Forbidden gap
- copper tungsten sulfide: 2.1 eV
- AgAsS2: 2.08 eV
- lithium orthothiogermanate (Li4GeS4): 4.13 eV
- CsYbZnS3: 2.61 eV
- Bi2Te1.5S1.5: 0.2 eV
- CsInSnS4: 2.92 eV